Some typical values of the band gap are 2.81 eV for Zn3In2S6, 1.99 eV for Li3InP2, 1.46 eV for CuGa0.75In0.25Se2 and 1.15 eV for Cd(InTe2)2.